Sodium manganese orthophosphate (NaMnPO4) is an insulator with a band gap of 5.18 eV. Na2Cr3As3 has no band gap: it is a metal. The band gap of NaInS2 (2.3 eV) is narrower than that of Bi0.5Na0.5TiO3 (3.3 eV). Ba3NaN is metallic, so its band gap is 0 eV. NaSbSe2 has a band gap of about 1.3 eV. K8Na3Tl13 is a metal (E_g = 0 eV). Na3InP2 has a 1.37 eV band gap. The conduction band of Na0.5Bi2.5Nb2O9 lies 3.46 eV above its valence band. Na2GeSe3's band gap is 2.6 eV.